- C18H16BrS8 (P-1, 293 K): unit cell (experimental) 12.35 Å³ per atom
- K5CeNi2N12O24 (Pn-3): unit cell (experimental) a = 10.56 Å, 13.38 Å³ per atom
- Eu0.9Ba0.1Cd2As2 (P-3m1, trigonal, CaAl2Si2-type, 300 K): unit cell (experimental) a = 4.45 Å, c = 7.37 Å
- BaNa2MgP2O8 (P-3): unit cell (experimental) a = 5.304 Å, c = 6.992 Å, 12.17 Å³ per atom
- LiH4C6NO3 (C2/c, 130 K): unit cell (experimental) 10.43 Å³ per atom
- CaRuO3 (Pnma, powder): unit cell (experimental) a = 5.528 Å, b = 7.663 Å, c = 5.359 Å
- SrCrO3 (Pm-3m, cubic perovskite): unit cell (experimental) a = 3.819 Å
- V2P0.5S0.5C (P63/mmc, 293 K): unit cell (experimental) a = 3.097 Å, c = 10.812 Å